Laboratory data

compound, source, unit cell
Mg(FeGe)6 (P6/mmm), lab-measured, "a = 5.07 Å, c = 8.05 Å"